GdV2BiO8 ($E_g$ = 2.6 eV) is a semiconductor. The conduction band of Co(SbO3)2 lies about 1.82 eV above its valence band.